Table 3. Band gap of some solids
Material	E_g (eV)
CaMgZnN2	2.45
Mg3Sb1.2Bi0.8	0.24
gadolinium manganite	1.2
Mn2CoGa	0